composition, source, value [m/s]
"Ba(FeAs)2 (I4/mmm, film, 62.4 nm, 160 K): Longitudinal sound speed along c in a 62.4 nm (001) film on LiF, lower than the 3323 m/s of a more strained 9.1 nm film", measured, 3120
"InAs (F-43m): Longitudinal sound velocity along [111], sqrt((C11+2C12+4C44)/(3*density)), in GaAs, the end member of the (In,Ga)As series with all the In of InAs replaced by Ga (uncertainty 32 m/s)", measured, 5410